Measured properties

[measured] PrFeO3 (Pnma, powder, for Fe, 8 K): ordered moment = 4.14 μB
[measured] CrAs (Pnma, powder, orthorhombic MnP-type, for Cr): ordered moment = 1.7 μB
[measured] Fe3GeTe2 (P63/mmc, for Fe): ordered moment = 1.625 μB
[measured] Li2CuO2 (Immm, orthorhombic Immm, for Cu, 2 K): ordered moment = 0.963 μB
[measured] Mn3CoGe (P213, powder, for Mn, 10 K): ordered moment = 2.39 μB
[measured] Fe3Sn (P63/mmc, for Fe, 2 K): ordered moment = 2.27 μB
[measured] PrPd2Ge2 (I4/mmm, powder, ThCr2Si2-type tetragonal, for Pr, 2 K): ordered moment = 2 μB
[measured] KFe2Se3 (Cmcm, give or take 0.1, at 5 K, by neutron diffraction, on a polycrystal, for Fe): ordered moment = 2.1 μB
[measured] SrFe2As2 (Fmmm, orthorhombic antiferromagnetic, for Fe, 10 K): ordered moment = 1.04 μB
[measured] MnRhAs (P-62m, hexagonal Fe2P-type, for Mn, 6 K): ordered moment = 3.55 μB
[measured] CrCl3 (R-3, at 5.5 K, by neutron diffraction, on a single crystal, for Cr): ordered moment = 2.86 μB
[measured] AgCrS2 (R3m, powder, for Cr, 1.5 K): ordered moment = 2.66 μB
[measured] MnP (Pnma, roughly, in the ferromagnetic phase, for Mn): ordered moment = 1.29 μB
[measured] KMnBi (P4/nmm, powder, for Mn, 8.5 K): ordered moment = 4.5 μB
[measured] O7Ru2Yb2 (Fd-3m, at 40 K, by neutron diffraction, on a powder, for Ru): ordered moment = 1.3 μB
[measured] CeSb2Au (P4/nmm, for Ce, 2 K): ordered moment = 1.8 μB
[measured] LuMn6Sn6 (P6/mmm, for Mn, 2 K): ordered moment = 2.14 μB
[measured] HfMn6Sn6 (P6/mmm, powder, for Mn, 2 K): ordered moment = 2.18 μB
[measured] Cr4GaCuS8 (F-43m, powder, for Cr, 2 K): ordered moment = 2.47 μB
[measured] YVO3 (Pnma, distorted perovskite, below 71 K, for V): ordered moment = 1.6 μB
[measured] CaSr2Fe2O5Cu2S2 (I4/mmm, for Fe, 1.5 K): ordered moment = 3.068 μB
[measured] Cu4MnSn (F-43m, at 22 K, by neutron diffraction, for Mn): ordered moment = 4.7 μB
[measured] Co0.756Mn0.244 (Fm-3m, for Co): ordered moment = 0.8 μB
[measured] MnCaTa2O7 (Pmn21, powder, n=2 Ruddlesden-Popper-type layered perovskite, polar orthorhombic, for Mn, 1.5 K): ordered moment = 4.496 μB